Reported measurements

[lab-measured] PrAlGe (I41md, powder): bulk modulus = 81 GPa
[lab-measured] Sb2O3 (Pccn, powder): bulk modulus = 27 GPa
[lab-measured] SrAl2Si2 (P-3m1, powder, alpha, trigonal CaAl2Si2-type, 300 K): bulk modulus = 64 GPa
[lab-measured] MgGeO3 (R-3): bulk modulus = 180 GPa
[lab-measured] Ti (P63/mmc, polycrystal, 293 K): bulk modulus = 106 GPa
[lab-measured] NaIn(SiO3)2 (C2/c): bulk modulus = 109 GPa
[lab-measured] Zn3V2O8 (Cmce, powder, orthorhombic ambient phase, 300 K): bulk modulus = 120 GPa
[lab-measured] MnO (Fm-3m, powder): bulk modulus = 144 GPa
[lab-measured] Mg0.98Mn0.02O2H2 (P-3m1, brucite, trigonal, 300 K): bulk modulus = 36 GPa
[lab-measured] YB2C2 (P4/mbm, polycrystal): bulk modulus = 116 GPa
[lab-measured] HfC0.97 (Fm-3m, 300 K): bulk modulus = 243 GPa
[lab-measured] CrNbO4 (P42/mnm): bulk modulus = 180 GPa
[lab-measured] Sr(N3)2 (Fddd): bulk modulus = 49 GPa
[lab-measured] Au0.15Pd0.85Te2 (P-3m1): bulk modulus = 61 GPa
[lab-measured] ZnS (F-43m, zincblende): bulk modulus = 77 GPa
[lab-measured] LiF (Fm-3m, 4.2 K): bulk modulus = 70 GPa
[lab-measured] Cr3C2 (Pnma, polycrystal): bulk modulus = 319 GPa
[lab-measured] Mg2Sn (Fm-3m): bulk modulus = 41 GPa
[lab-measured] Fe3P (I-4, powder, tetragonal schreibersite, 300 K): bulk modulus = 159 GPa
[lab-measured] Ni1.06Si0.94 (P213, 300 K): bulk modulus = 171 GPa
[lab-measured] Fe2.925Ca0.081Mg0.069Al1.9Si3O12 (Ia-3d, 298 K): bulk modulus = 175 GPa
[lab-measured] CdSe (P63mc): bulk modulus = 53 GPa
[lab-measured] ZnSnSb2 (I-42d, polycrystal): bulk modulus = 53 GPa
[lab-measured] ZrB2 (P6/mmm, 300 K): bulk modulus = 240 GPa
[lab-measured] CoCu2SnS3Se (I-42m, 97% dense, 295 K): bulk modulus = 59 GPa
[lab-measured] Al2CdS4 (I-4, powder, 300 K): bulk modulus = 41 GPa
[lab-measured] Ti2AlN (P63/mmc, powder): bulk modulus = 169 GPa
[lab-measured] NaFe4Sb12 (Im-3, powder, filled skutterudite, 300 K): bulk modulus = 94 GPa
[lab-measured] Dy2Ti2O7 (Fd-3m): bulk modulus = 197 GPa
[lab-measured] MoNbV (Im-3m): bulk modulus = 223 GPa
[lab-measured] Mg2SiO4 (Pnma, 295 K): bulk modulus = 130 GPa
[lab-measured] MnSi (P213): bulk modulus = 164 GPa